The valence and conduction bands of GaF3 are separated by about 9.8 eV. BaGa2SiS6 is a wide-gap material. Its band gap is 3.75 eV. CsGaSe3 is a semiconductor. Its band gap is 2.17 eV. Ga0.997B0.003Se is a semiconductor with a band gap of around 1.96 eV. Take the band gap of TlGaSnSe4 to be 1.95 eV. GaNb4S8 (E_g = 0.13 eV) is a narrow-gap material. The band gap in Cu2Ga4Te7 amounts to 1.04 eV. Co2MnGa has no band gap: it is a metal. PdGa5 has a band gap of 0 eV. It is a metal. It takes 0.55 eV to lift an electron across the band gap of In0.14Ga0.86Sb.